Eg(YbAlO₃) = 5.0 eV.

The conduction band of InBO₃ lies 5.3 eV above its valence band.

LaNbO₄ is a wide-gap material with a band gap of about 4.35 eV.

KVO₃ is a wide-gap material. Its band gap is approximately 3.1 eV.

The valence and conduction bands of Eu₂O₃ are separated by approximately 4.3 eV.

TbTaO₄ has a 4.0 eV band gap.

For DyCrO₃, the band gap is around 3.28 eV.

The conduction band of B₂O₃ lies 9.0 eV above its valence band.

Cu₆Si₆O₂₄H₁₂ is a wide-gap material whose band gap is approximately 3.8 eV.

Ca₂Os₂O₇ has a 0.24 eV band gap.